Experimental results

## ThC (Fm-3m, polycrystal)
Measured results
melting point: 2900 K

## LaNbO4 (I41/a, roughly)
Measured results
melting point: 1920 K

## Na2SO4 (P63/mmc)
Measured results
melting point: 1160 K

## C4H6O (C2/c)
Measured results
melting point: 222 K

## C11H9NOS2 (P21/c)
Measured results
melting point: 504 K

## C20H42 (P-1)
Measured results
melting point: 310 K

## KReO4 (I41/a)
Measured results
melting point: 828 K

## NaI (Fm-3m)
Measured results
melting point: 934 K

## NbB2 (P6/mmm)
Measured results
melting point: 3310 K

## InCl (Cmcm)
Measured results
melting point: 498 K

## C6H11F6N2P (P21/c)
Measured results
melting point: 333 K

## Al2Sc (Fd-3m)
Measured results
melting point: 1690 K

## Pa (Fm-3m, polycrystal)
Measured results
melting point: 1840 K

## C18H15NO2 (P21)
Measured results
melting point: 475 K

## CsReO4 (I41/amd)
Measured results
melting point: 889 K

## Li2BeF4 (R-3)
Measured results
melting point: 732 K